What is the band gap of PrLuSe3? It is 1.56 eV.

LuH2 is metallic, so its band gap is 0 eV.

The band gap of Lu3Ga5O12 is approximately 5.53 eV.

LaLuO3 is an insulator whose band gap is about 5.6 eV.